- MnWO4 (P2/c, by neutron diffraction): Néel temperature (measured) 14 K
- ErB4Rh4 (Ccce): Néel temperature (measured) 0.3 K
- HoNiC2 (Amm2, of the Ho moments, in a phase that a charge-density wave makes monoclinic, by heat capacity, on a single crystal, for Ho): Néel temperature (measured) 2.8 K
- PrVO3 (Pnma, roughly, of the V moments, on a bulk sample, for V): Néel temperature (measured) 130 K
- NiSi2Tm (Cmcm, of the Tm moments, by magnetic measurements, on a polycrystal, for Tm): Néel temperature (measured) 3.5 K
- KCrS2 (R-3m): Néel temperature (measured) 38 K
- Bi2Fe4O9 (Pbam): Néel temperature (measured) 238 K
- NaNiF3 (Cmcm): Néel temperature (measured) 22 K
- FePt3 (Pm-3m): Néel temperature (measured) 160 K
- CeGa3Pd (Cmcm, give or take 0.5, by magnetic susceptibility): Néel temperature (measured) 5.1 K
- BaMnSbF (P4/nmm, by neutron diffraction, on a powder): Néel temperature (measured) 272 K
- CoHoSn (Pnma, of the Ho moments, by magnetic measurements, for Ho): Néel temperature (measured) 7.8 K